LaFe₄P₁₂ has no band gap: it is a metal. For LaFeSiH, the band gap is zero. BaFe₂(PO₄)₂ is known to have a band gap of 1.5 eV. NdFeO₃ is a semiconductor. Its band gap is approximately 2.06 eV. For Fe₂Ge₂Yb, the band gap is zero. CaFeOS has a band gap of about 1.43 eV. CdFe₂O₄'s band gap is around 2.3 eV. The band gap in ZnFe₄CoO₈ amounts to 1.31 eV. FeGa2.724Al0.276 possesses a band gap of 0.42 eV. For FeB, the band gap is zero.